When Ca3SiO5 (R3m) is measured, the unit cell is a = 7 Å, c = 25 Å, 13.1 Å³ per atom.
Researchers measured TiAgHg2 (P4/mmm) and found that its unit cell is a = 4.15 Å, c = 4.06 Å, 17.5 Å³ per atom.
When HgCl (I4/mmm) is measured, the unit cell is a = 4.48 Å, c = 10.91 Å, 27.4 Å³ per atom.
When OsPt4 (Fm-3m) is measured, the unit cell is a = 3.9 Å.
Researchers measured CeHg (Pm-3m) and found that its unit cell is a = 3.81 Å, 27.6 Å³ per atom.
When H4CSIN2 (C2/c) is measured, the unit cell is 14.5 Å³ per atom.
Researchers measured H6C2N2O (P212121, 8 K) and found that its unit cell is a = 6.74 Å, b = 6.74 Å, c = 8.58 Å, 8.9 Å³ per atom.
Researchers measured MgV2O4 (Fd-3m, powder, 298 K) and found that its unit cell is a = 8.4 Å.
Researchers measured TiAlNi2 (Fm-3m) and found that its unit cell is a = 5.87 Å.
Researchers measured Ir0.9Cu0.1O2 (P42/mnm) and found that its unit cell is a = 4.5 Å, c = 3.15 Å.
Researchers measured RbCuO (I4/mmm) and found that its unit cell is a = 9.54 Å, c = 5.81 Å, 22.0 Å³ per atom.
When KTaCu2Se4 (Ama2) is measured, the unit cell is a = 7.66 Å, b = 18.83 Å, c = 5.66 Å, 25.5 Å³ per atom.